Table 3. Band gap of some solids
Material	$E_g$ (eV)
EuV2BiO8	2.64
Cd2BiVO6	2.78
Bi2MoO6	2.7
RuBi3	0
Bi2Pd	0
LuBi	0